For MoIr, the band gap is zero.

The conduction band of Pb0.4Ca0.3Sr0.3MoO4 lies 3.4 eV above its valence band.

Mo₅SiB₂ has a band gap of 0 eV. It is a metal.

MoO₃ is characterized by a band gap of approximately 3.0 eV.

OsMo is a metallic conductor, and has no band gap.

Another example is Ag₂MoO₄, with a band gap of approximately 3.38 eV.